Another example is Ag2Mo3Te3O16, with a band gap of 2.85 eV. What is the band gap of silver chromite (AgCrO2)? It is approximately 1.68 eV. It takes 1.42 eV to lift an electron across the band gap of Ag2BaSnSe4. AgMg3 is a metal, with no band gap. Ag3AuTe2 has a band gap of around 0.58 eV. KAg3Se2 is a semiconductor with a band gap of 1.0 eV.